Bandgap
- LaOBiS2: 1.0 eV
- H2O: 7.4 eV
- NiWO4: 2.97 eV
- Ga(IO3)3: 3.94 eV